SrFeO3 (Pm-3m): Approximate upper limit of the fraction x of Fe replaced by Al for which SrFe1-xAlxO3-δ forms a cubic perovskite solid solution with Al and Fe randomly distributed (cubic from x = 0 to 0.35) | lab-measured | value 0.35 Al fraction of the Fe sites